Table 4. Band gap of some solids
Material	$E_g$ (eV)
BaCu2Ge0.3Sn0.7Se4	1.57
zirconium(IV) selenide (ZrSe₂)	1.2
Pb0.94Ge0.06Se	0.28
Nb₃Se₁₂I	0.2
Hg₄BiSe₂Cl₅	2.53
Na₆ZnSe₄	3.0